{"formula": "EuAuSb (P63/mmc, in the basal plane, 2 K)", "source": "experimental", "saturation moment per atom [μB]": 2.273}
{"formula": "Fe0.8Mn0.2Al0.5B (Cmmm, 2 K)", "source": "experimental", "saturation moment per atom [μB]": 0.448}
{"formula": "Sr2FeMoO6 (I4/m, ceramic, tetragonal double perovskite)", "source": "experimental", "saturation moment per atom [μB]": 0.34}
{"formula": "EuFe0.5Ru1.5As2 (I4/mmm, 2 K)", "source": "experimental", "saturation moment per atom [μB]": 1.372}
{"formula": "Eu2Co12As7 (P63/m, powder, 1.8 K)", "source": "experimental", "saturation moment per atom [μB]": 0.309}
{"formula": "EuCuAs (P63/mmc, hexagonal BeZrSi-type, 2 K)", "source": "experimental", "saturation moment per atom [μB]": 2.347}
{"formula": "Co3(SnS)2 (R-3m, 50 K)", "source": "experimental", "saturation moment per atom [μB]": 0.1412}
{"formula": "YNi0.5Co3.5Si (P6/mmm, 5 K)", "source": "experimental", "saturation moment per atom [μB]": 0.3319}
{"formula": "LiFePO4 (Pnma, orthorhombic olivine, 5 K)", "source": "experimental", "saturation moment per atom [μB]": 0.6286}
{"formula": "UIr (P21/c, 2 K)", "source": "experimental", "saturation moment per atom [μB]": 0.25}
{"formula": "Mn5Si0.8P0.2B2 (I4/mcm, 5 K)", "source": "experimental", "saturation moment per atom [μB]": 0.765}
{"formula": "Co1.75Cr0.25FeGe (Fm-3m, 1.8 K)", "source": "experimental", "saturation moment per atom [μB]": 1.323}
{"formula": "GdCo5 (P6/mmm)", "source": "experimental", "saturation moment per atom [μB]": 0.2}
{"formula": "Gd (P63/mmc)", "source": "experimental", "saturation moment per atom [μB]": 7.63}
{"formula": "Fe3.191Cr0.109Ge (P63/mmc, 5 K)", "source": "experimental", "saturation moment per atom [μB]": 1.431}
{"formula": "Fe0.5Co0.5 (Im-3m)", "source": "experimental", "saturation moment per atom [μB]": 2.35}
{"formula": "ErMn6Sn6 (P6/mmm, powder, 4.2 K)", "source": "experimental", "saturation moment per atom [μB]": 0.3}
{"formula": "Fe0.5Ni0.5 (Fm-3m)", "source": "experimental", "saturation moment per atom [μB]": 1.69}
{"formula": "GdN (Fm-3m, film, rocksalt, 4 K)", "source": "experimental", "saturation moment per atom [μB]": 3.2}
{"formula": "Fe0.7Mn0.3Al0.5B (Cmmm, 2 K)", "source": "experimental", "saturation moment per atom [μB]": 0.28}
{"formula": "NaFeO2 (R-3m)", "source": "experimental", "saturation moment per atom [μB]": 1.25}
{"formula": "MnNi2Sb (Fm-3m)", "source": "experimental", "saturation moment per atom [μB]": 0.925}
{"formula": "MnPtGa (P63/mmc, powder, Ni2In type)", "source": "experimental", "saturation moment per atom [μB]": 1.05}
{"formula": "GdCo5 (P6/mmm)", "source": "experimental", "saturation moment per atom [μB]": 0.2667}
{"formula": "La2MnNiO6 (P21/c, polycrystal, 5 K)", "source": "experimental", "saturation moment per atom [μB]": 0.439}
{"formula": "Co2VGa (Fm-3m, L2_1 cubic full Heusler, 0 K)", "source": "experimental", "saturation moment per atom [μB]": 0.4825}
{"formula": "MnPt3 (Pm-3m)", "source": "experimental", "saturation moment per atom [μB]": 1.01}
{"formula": "MnCo1.5Fe0.5Ge (Fm-3m, 5 K)", "source": "experimental", "saturation moment per atom [μB]": 1.123}
{"formula": "CrFeCoGe (Fm-3m)", "source": "experimental", "saturation moment per atom [μB]": 0.695}
{"formula": "SrFe0.8Co0.2O3 (Pm-3m, 2 K)", "source": "experimental", "saturation moment per atom [μB]": 0.726}
{"formula": "MnNi1.1Cu0.9Sb (F-43m, LiMgPdSb-type cubic Heusler, 5 K)", "source": "experimental", "saturation moment per atom [μB]": 0.9675}
{"formula": "Mn3Co20B6 (Fm-3m, 6 K)", "source": "experimental", "saturation moment per atom [μB]": 0.6931}